The band gap of Ga1.2In0.8O3 is about 3.82 eV.

InGaS3 is a semiconductor whose band gap is about 2.73 eV.

Cs2TeI6 has a wider band gap (1.5 eV) than Rb2TeI6 (1.43 eV).

The band gap of I is 1.3 eV.

Consider SbI3(S8)3, which has a band gap of 2.52 eV.

How wide is the band gap in BiSI? It's about 1.63 eV.

Hg3Te2I2 is a semiconductor with a band gap of about 1.93 eV.

Eg(PbSbO2I) = 2.48 eV.

The conduction band of Cs3Bi2I6Br3 lies 2.05 eV above its valence band.